Mg3Sb1.5Bi0.5 is characterized by a band gap of approximately 0.28 eV. Consider LiMgBi, which has a band gap of around 0.4 eV.